E_g(Li2ZnSnSe4) = 2.0 eV. Rb2Sn4S9 has a wider bandgap (2.56 eV) than PbSnS3 (1.05 eV). Mn3Sn is a metallic conductor, and has no bandgap.